Band gap
- KEuGeS4: 1.71 eV
- LaS0.813Se0.187F: 2.53 eV